What is the bandgap of InSb₂Se₄Br? It is about 1.35 eV. For BaBrF, the bandgap is approximately 8.3 eV.